Table 3. Forbidden gap of some solids
Material	Eg (eV)
SrAlSiH	0.63
CsSmGeSe4	2.2
Sm	0
Sm2CuO4	1.2
SmTe	0.63
SmFeO3	2.06